Q: What saturation moment per atom has been measured for Ni (Fm-3m)?
A: 0.62 μB.

Task: give the experimental result for TbN (Fm-3m).
Answer: saturation moment per atom 4.25 μB

Q: What saturation moment per atom has been measured for GdCo4Ga (P6/mmm, 4 K)?
A: 0.35 μB.

Task: give the experimental result for Co1.25FeTi0.75Al (Fm-3m, 10 K).
Answer: saturation moment per atom 0.3725 μB

Q: What saturation moment per atom has been measured for CrSiTe3 (R-3, layered van der Waals honeycomb, 2 K)?
A: 0.6 μB.

Task: give the experimental result for Ba2La2Ni(WO6)2 (R-3, powder, 2 K).
Answer: saturation moment per atom 0.09842 μB

Task: give the experimental result for SmMn2Ge2 (I4/mmm, tetragonal ThCr2Si2-type, FM-2, 2 K).
Answer: saturation moment per atom 0.74 μB

Q: What saturation moment per atom has been measured for ErTiGe (P4/nmm, polycrystal, 2 K)?
A: 2.767 μB.

Task: give the experimental result for YTiCo11 (I4/mmm).
Answer: saturation moment per atom 1.092 μB

Q: What saturation moment per atom has been measured for NiCr2O4 (I41/amd, powder, distorted spinel)?
A: 0.04286 μB.

Task: give the experimental result for CeSb2Au (P4/nmm, along c).
Answer: saturation moment per atom 0.41 μB

Task: give the experimental result for FeGa2.68Ge0.32 (P42/mnm, doped).
Answer: saturation moment per atom 0.055 μB